Values from experiment

Experiments find that Zr9S2 (I41/amd) has a unit cell of a = 9.752 Å, c = 19.216 Å, 20.77 Å³ per atom.